The band gap in Sr3GeOSe4 amounts to 3.52 eV.

Another example is Li2BaGeSe4, with a band gap of 2.4 eV.

The conduction band of Ga2.5As1.5Se1.5 lies 1.6 eV above its valence band.

It takes around 1.99 eV to lift an electron across the band gap of Zn0.33Cd0.67Se.

The band gap in Sb2Se3 amounts to about 1.2 eV.

Tl2Mo6Se6 is a metal, with no band gap.